LaCu6 has no bandgap: it is a metal.

The conduction band of Cu6Si6O18 lies about 3.52 eV above its valence band.

SnCu5 has a bandgap of 0 eV. It is a metal.

Consider Cu1.1Al0.9Se1.9, which has a bandgap of approximately 2.61 eV.